YbNbO4 has a wider band gap (4.9 eV) than BaNbO2N (1.7 eV).

Consider LiNb0.11Ta0.89O3, which has a band gap of about 4.01 eV.

RbPb2Nb3O10 is known to have a band gap of 2.6 eV.

The band gap in SbNbO4 amounts to around 3.1 eV.

The band gap of Nb3Al is 0 eV, as it is metallic.